Laboratory data

composition, source, value [1]
"KTaO3 (Pm-3m, 4 K): Mode Grüneisen parameter, -dln(frequency)/dln(volume), of the zone-centre soft ferroelectric TO mode at 4 K under hydrostatic pressure (positive means the mode stiffens on compression)", experimental, 460
"BaLiF3 (Pm-3m): Pressure derivative of the bulk modulus, B0' = dB/dP at zero pressure (positive: stiffens under compression), from the measured pressure-volume curve up to about 50 GPa, with B0 = 75.9 GPa; uncertainty 0.15", experimental, 5.35
"MoN2 (R3m, powder, 300 K): B', third-order Birch-Murnaghan fit", experimental, 8
"CaMoO4 (I41/a): EPR g factor perpendicular to the c axis (gx = gy) of an isolated Gd3+ ion (spin S = 7/2) on the Ca site of CaMoO4, dilute limit (0.015 wt% Gd2O3 in the melt)", experimental, 1.9917
"SiC (F-43m, 3-layer polytype): Mode Grüneisen parameter, -dln(frequency)/dln(volume), of the zone-centre LO phonon of 3C-SiC under hydrostatic pressure (positive = stiffens on compression)", experimental, 1.091
"FeSe (Cmme, powder, 50 K): Fractional coordinate z of Se (height above the Fe plane divided by c) at 0.028 GPa and 50 K, the near-ambient reference of a pressure series", experimental, 0.2659
"Sr2CaCu2(BiO4)2 (I4/mmm, powder): Pressure derivative of the bulk modulus, K0' = dK/dP at zero pressure (positive means the cell stiffens as it is compressed), from a Vinet fit to cell volumes between ambient pressure and 23 GPa, with K0 = 70.5 GPa", experimental, 4.9
SnO2 (P42/mnm): Mode Grüneisen parameter (B/ω)(dω/dP) of the soft B1g Raman mode near 121 cm-1 under hydrostatic pressure (negative: frequency falls under compression), experimental, -10.44
"BaGa2 (P6/mmm, 274 K): Fractional height z along c of the half-occupied split Ga/Ge site (4h of P6/mmm, Ba at z = 0) in BaGaGe (BaGa2 with half of the Ga replaced by Ge) at 274 K; a flat honeycomb layer has z = 0.5, so a lower value means randomly buckled layers", experimental, 0.4647
"Al2O3 (R-3c): Ground-state g factor along the c axis of dilute Ti3+ on the Al site of sapphire (effective spin 1/2, so the moment along c is g/2 Bohr magnetons; the perpendicular g is near zero)", experimental, 1.07
"Cu (Fm-3m, 300 K): Fractional change of resistivity per unit elastic strain, (dρ/ρ)/dε, of a copper wire 0.09 mm in diameter under uniaxial (not biaxial) tension, with the current along the pull and the change of shape taken off; positive means that stretching raises the resistivity", experimental, 1.24
"Bi2O3 (P21/c, powder): Pressure derivative of the bulk modulus at zero pressure, dB/dP, positive for stiffening, from a third-order Birch-Murnaghan fit up to 20 GPa in argon that gives B0 = 85.4 GPa", experimental, 2.6